Band gap
- CuAlBr3Cl: 4.39 eV
- NiAl2O4: 3.34 eV
- Y3Al5O12: 6.5 eV
- AgAlTe2: 2.27 eV
- Y4AlSiNO8: 4.56 eV
- AlF3: 11.0 eV
- UAl3: 0 eV
- Li5AlSe4: 3.65 eV
- NaAl(MoO4)2: 4.5 eV
- SrCo2Al9: 0 eV